What is the forbidden gap of trinickel phosphide? It has none, as it is a metal.

The forbidden gap of cadmium phosphorus triselenide is around 2.28 eV.

What is the forbidden gap of Rb2CdP2Se6? It is around 2.58 eV.

The valence and conduction bands of cadmium tin diphosphide (CdSnP2) are separated by 1.17 eV.

FePS is a narrow-gap material with a forbidden gap of approximately 0.25 eV.

The forbidden gap of Ni12P5 is 0 eV, as it is metallic.

LaRu4P12 is a metal ($E_g$ = 0 eV).

The forbidden gap of W3P is 0 eV, as it is metallic.

Cobalt diphosphide ($E_g$ = 0.34 eV) is a narrow-gap material.

The valence and conduction bands of BaPS3 are separated by 4.3 eV.